formula & method & value [Cr fraction of cation sites] \\
\hline
TiO2 (P42/mnm, powder): Approximate Cr content at which the cell volume of Cr-doped rutile passes through a maximum; from 0 to 5% Cr, a increases, c decreases and the volume rises slightly overall & experiment & 0.005 \\